Reported measurements

## TiAl2 (I41/amd, polycrystal, 1273 K): Solid solubility limit of Fe in TiAl2 at 1273 K (approximate)
Lab-measured results
value: 3 mol%